Values from experiment

| compound | value [Cr atoms per four 4c sites], experimental |
|---|---|
| SiB2Mo5 (I4/mcm, powder): Site preference of Cr in Mo5SiB2 with one Mo in five nominally replaced (Mo4CrSiB2): number of Cr atoms on the four 4c metal sites of the conventional cell, the rest being Mo, with the 16l site held fully Mo | 3.228 |